Table 7. Band-gap energy of some solids
Material	$E_g$ (eV)
Tl4SnSe4	1.5
Tl0.9In0.9Sn0.1Se2	1.66
Tl4PbI6	2.35
Cs2AgTlCl6	1.96
UTl3	0
Tl2Mn2O7	1.6